Reported measurements

Measurements on EuCrO3 (Pnma, powder) yield a unit cell of a = 5.51 Å, b = 7.625 Å, c = 5.342 Å.

Measurements on ZrS (P-6m2, powder) yield a unit cell of a = 3.446 Å, c = 3.445 Å.

Measurements on Ba0.85Sr0.1Ca0.05TiO3 (P4mm, tetragonal perovskite, 300 K) yield a unit cell of a = 3.979 Å, c = 4.015 Å.

By experiment, one obtains for MgH14SO11 (P212121, 2 K) a unit cell of a = 6.787 Å, b = 11.897 Å, c = 11.909 Å, 8.90 Å³ per atom.

By experiment, one obtains for In2O3 (Ia-3, powder) a unit cell of a = 10.09 Å.

By experiment, one obtains for Sn0.5Pb0.5S (Pnma, orthorhombic layered (SnS type)) a unit cell of a = 11.48 Å.

By experiment, one obtains for C4H2NS (P21/c, 153 K) a unit cell of 11.69 Å³ per atom.

Measurements on Pr2Co3Ge5 (Ibam, 295 K) yield a unit cell of a = 9.82 Å, b = 11.919 Å, c = 5.859 Å.

By experiment, one obtains for PbBi1.6Sb0.4Te4 (R-3m) a unit cell of a = 4.418 Å, c = 41.735 Å.

Measurements on CaCoSi2O6 (C2/c) yield a unit cell of 11.09 Å³ per atom.

By experiment, one obtains for C4H6 (C2/m, powder, 5 K) a unit cell of a = 7.159 Å, b = 6.455 Å, c = 4.078 Å.

By experiment, one obtains for NdTaO4 (P2/c) a unit cell of a = 5.24 Å.

By experiment, one obtains for TlNO2 (P3121, powder) a unit cell of a = 5.549 Å, c = 7.323 Å.

Measurements on DyCuS2 (Pnma) yield a unit cell of a = 13.425 Å, b = 3.98 Å, c = 6.274 Å, 20.95 Å³ per atom.

By experiment, one obtains for Na3InAs2 (P21/c) a unit cell of a = 9.677 Å, b = 7.547 Å, c = 15.731 Å.

Measurements on C14H15NO5 (P1, 223 K) yield a unit cell of 8.97 Å³ per atom.

By experiment, one obtains for YNi2B2C (I4/mmm) a unit cell of a = 3.526 Å.

Measurements on BaAu0.94In3.06 (I4/mmm) yield a unit cell of a = 4.811 Å, c = 11.98 Å.

Measurements on CePdPb (P-62m) yield a unit cell of a = 7.75 Å, c = 4.14 Å.

By experiment, one obtains for Li3Ga2 (R-3m) a unit cell of a = 4.367 Å, c = 13.896 Å.

Measurements on Be2W (P63/mmc, powder) yield a unit cell of a = 4.45 Å, c = 7.3 Å.

Measurements on Be12V (I4/mmm) yield a unit cell of a = 7.266 Å.

By experiment, one obtains for CsCaCO3F (P-62m, 293 K) a unit cell of a = 9.3 Å, c = 4.54 Å, 16.19 Å³ per atom.

By experiment, one obtains for C10H18 (P21/c, powder, 100 K) a unit cell of b = 10.469 Å.